| Material | Band gap (eV) |
|---|---|
| OsSbS | 1.2 |
| OsAs2 | 0.9 |
| Cu6PS5Cl | 2.22 |
| As0.7P0.3 | 0.28 |
| manganese phosphorus triselenide | 2.27 |
| TlErP2Se6 | 2.13 |
| Cd2P3Cl | 1.87 |
| lithium iron(III) pyrophosphate | 2.58 |
| TlDyP2Se6 | 2.03 |
| lead thiohypodiphosphate | 2.57 |